Band gap
- LiTa3(Bi2O7)2: 3.5 eV
- SmTaO4: 3.68 eV
- CaBi2Nb2O9: 3.46 eV
- Sn3PO5F: 3.62 eV